PrMnO3
Bandgap: 1.0 eV

praseodymium
Bandgap: 0 eV

praseodymium vanadate (PrVO4)
Bandgap: 3.06 eV

Pr5Si3
Bandgap: 0 eV

praseodymium chromite
Bandgap: 3.2 eV

PrO2
Bandgap: 2.0 eV

dipraseodymium trioxide (Pr2O3)
Bandgap: 3.8 eV

Nb2Pt
Bandgap: 0 eV

BiPt
Bandgap: 0 eV

La3Pt4
Bandgap: 0 eV